Values from experiment

formula, source, value [K]
RbCdF3 (Pm-3m): Structural transition temperature of RbCdF3 with 50% of the Rb replaced by K: the lowest of five successive transitions, experimental, 222
"Fe3N (P6322, powder): Ferromagnetic Curie temperature of ε-Fe3N1.365, which has 0.365 extra interstitial N per Fe3N; it falls as N is added (about 575 K for stoichiometric Fe3N)", experimental, 222
"ZrO2 (P21/c, polycrystal): Start temperature on heating (As) of the monoclinic-to-tetragonal martensitic transformation in ZrO2 with 1% of Zr replaced by Gd (1 mol% GdO1.5); it falls as Gd is added", experimental, 1251
"MgV2O4 (Fd-3m, powder): Spin-glass transition temperature of MgVFeO4, i.e. MgV2O4 with half of the V atoms replaced by Fe (x = 0.5); the unsubstituted MgV2O4 of the same study stayed paramagnetic down to 3 K", experimental, 194
"Sb2Te (P-3m1, polycrystal): Ferromagnetic Curie temperature of Sb1.98Mn0.02Te (Mn replacing 1% of the Sb in Sb2Te)", experimental, 8.6
"Fe2P (P-62m): Curie temperature of Fe2P: first-order transition from the paramagnet to ferromagnetic order, with the moments along c, in zero field", experimental, 217
"CsCoCl3 (P63/mmc): Upper Neel temperature (to partial three-dimensional order of the antiferromagnetic Ising chains) with which the Mossbauer spectra of CsCoCl3 with 1% of the Co replaced by 57Fe are consistent; it is the accepted value for undoped CsCoCl3, so no shift by Fe is reported", experimental, 21
EuGa4 (I4/mmm): Néel temperature (antiferromagnetic order of Eu) with 18% of the Ga in EuGa4 replaced by Al, experimental, 12.7
"Cu4O3 (I41/amd): Néel temperature (long-range antiferromagnetic order) of Ag-free Cu4O3, the x = 0 reference for replacing Cu by Ag; the same source gives 65 K for Ag2Cu2O3 (x = 0.5)", experimental, 40
"Zr(MnGe)6 (P6/mmm, powder): Paramagnetic Curie-Weiss temperature, fitted above the Néel point; positive means that ferromagnetic exchange dominates, attributed to the Mn-Mn coupling within the kagome planes", experimental, 542
"CoS2 (Pa-3): Ferromagnetic Curie temperature of Co(S0.9Se0.1)2, with 10% of the S in CoS2 replaced by Se (first-order transition), lowered from 122 K in pure CoS2", experimental, 27
Sr(CoAs)2 (I4/mmm): Néel temperature of the helical antiferromagnetic order induced by replacing 15% of Co with Ni (undoped SrCo2As2 does not order), experimental, 25.1
"Tb (P63/mmc): Néel temperature (paramagnet to helical antiferromagnet) of a Tb single crystal at zero stress, the reference for uniaxial tension along [0001]", experimental, 231.2
"MnSi (P213): Helimagnetic ordering temperature of Mn-rich MnSi grown from a Mn(1+x)Si feed with nominal x = 0.03 (stoichiometry near x = 0.015), where Mn-on-Si antisites are inferred to dominate; lowered from 28.9 K in the near-stoichiometric x = 0.01 crystal", experimental, 28.2
"MgB2 (P6/mmm, powder): Superconducting transition temperature of MgB2 with a nominal 3% of the Mg replaced by Ni (less than 3% actually enters the lattice), down from 38.2 K for the undoped sample", experimental, 37.8
"V3S4 (C2/m, powder): Neel temperature (long-range antiferromagnetic order), from magnetic susceptibility, of V3S4 with one third of the V replaced by Fe (FeV2S4)", experimental, 135
"CrO2 (P42/mnm, powder): Antiferromagnetic Néel temperature with V replacing 40% of the Cr (undoped CrO2 is ferromagnetic below 396 K)", experimental, 16
"Ag (Fm-3m, film): Ferromagnetic Curie temperature (approximate) of the metastable single-phase fcc Ag-Fe alloy in which 40 at.% of the Ag is replaced by Fe; it falls as the Fe content is lowered, reaching zero near 5 at.% Fe", experimental, 550
"Mn3WO6 (R3, polycrystal): Antiferromagnetic ordering temperature of Mn2FeWO6 (one Mn in three replaced by Fe), from the peak in magnetisation at fields of 1 T and below", experimental, 70
"K(FeAs)2 (I4/mmm): Resistive superconducting transition temperature of KFe2As2 with Co on 3.4% of the Fe sites, down from 4.4 K undoped and 2.9 K at 1.7% Co; no transition is seen down to 50 mK at 4.2% Co", experimental, 1.7
"Ta2Se8I (I422): Charge-density-wave (Peierls) ordering temperature of unsubstituted (TaSe4)2I (x = 0), the reference for replacing Ta by Nb; the x = 1 end member (NbSe4)2I orders at 210 K", experimental, 263
"CoS2 (Pa-3, polycrystal): Ferromagnetic Curie temperature of CoS1.9Se0.1 (5% of S replaced by Se), a first-order transition, lowered from 122 K in undoped CoS2", experimental, 90
"Ca5(IrO4)3 (P-62m, polycrystal): Antiferromagnetic ordering (Neel) temperature of Ca5Ir3O12 with a nominal 10% of the Ca, not the Ir, replaced by Bi (Ca4.5Bi0.5Ir3O12), lowered from 7.8 K in the undoped compound", experimental, 5
"V2ZnO4 (I41/amd): Upper bound on the temperature of the spin-glass-like magnetisation cusp in ZnV2O4 with 5% or 10% of the V replaced by Cr (the cusp lies below this value); it replaces the long-range magnetic order of undoped ZnV2O4 (TN about 41 K), and the structural transition (about 57 K undoped) disappears", experimental, 20
"CrGeTe3 (R-3, film, 2 layers): Ferromagnetic transition temperature of a two-layer sheet in a 0.065 T perpendicular field (it rises to 44 K in 0.3 T)", experimental, 28
"AlTlF4 (I4/mcm, powder): Temperature of the improper ferroelastic octahedral-tilt transition in TlAlF4 between I4/mcm (stable above it) and monoclinic I2/a, i.e. C2/c (stable below it); a transition temperature, not an enthalpy", experimental, 435
"TiAu (Pmma, polycrystal): Antiferromagnetic Néel temperature under 1.77 GPa of nearly hydrostatic pressure (32.7 K at ambient pressure)", experimental, 35.5
"SrHfO3 (Pnma, powder): Temperature above which SrHfO3 (Pnma at room temperature) is cubic Pm-3m: the I4/mcm to Pm-3m transition, at which octahedral rotation order vanishes, consistent with second order", experimental, 1360
Nb3Rh (Pm-3n): Superconducting transition temperature of A15 Nb3Rh with 10% of the Rh atoms replaced by Pd (2.64 K without Pd in the same series), experimental, 2.55
"Ni3(SnS)2 (R-3m): Ferromagnetic Curie temperature of Co3Sn2S2, the end member with all the Ni of Ni3Sn2S2 replaced by Co", experimental, 178
"NbB2 (P6/mmm, polycrystal): Superconducting transition temperature (midpoint of the resistive drop) of NbB2 with 90% of the Nb replaced by Mo; pure NbB2 showed no superconductivity", experimental, 6.91
"Ga2FeS4 (P-3m1, powder): Temperature below which the Fe spins of the triangular antiferromagnet FeGa2S4 are frozen or nearly frozen (quasistatic, not conventional long-range order), from the cusp in the muon spin relaxation rate", experimental, 31